Measured properties

formula, source, value [ratio]
"BaTiO3 (Amm2): Factor by which the permittivity along [001] jumps up on going from tetragonal P4mm (1,500) to cubic Pm-3m (9,130) at the Curie point; cubic divided by tetragonal, from Johnson's 1965 data", lab-measured, 6.1
"BaTiO3 (Amm2): Factor by which the permittivity along [001] jumps up on going from tetragonal P4mm (5,000) to cubic Pm-3m (16,500) at the Curie point; cubic divided by tetragonal, from Meyerhofer's 1958 data", lab-measured, 3.3
"BaTiO3 (Amm2): Factor by which the permittivity along [001] jumps up on going from tetragonal P4mm (2,200) to cubic Pm-3m (16,000) at the Curie point; cubic divided by tetragonal, from Drougard and Young's 1954 data", lab-measured, 7.3